Energy gap
- Cu3SbSe3: 0.95 eV
- Bi1.5Sb0.5YO4Cl: 2.1 eV
- Ce4Sb3: 0 eV
- OsSbS: 1.2 eV
- PdSb: 0 eV
- Sb2Te3: 0.3 eV